Some typical values of the band gap are 1.93 eV for Hg3Te2I2, 2.59 eV for Bi5O7I, 3.96 eV for stannic iodate, 1.49 eV for iridium(III) iodide (IrI3), 4.75 eV for zinc(II) iodide, 3.4 eV for silver(I) iodate (AgIO3), 2.26 eV for Pb3.0SBr1.2I2.8, 6.1 eV for rubidium iodide (RbI), 2.29 eV for Rb2SnBr5.5I0.5 and 1.6 eV for Sn2SbS1.8Se0.2I3.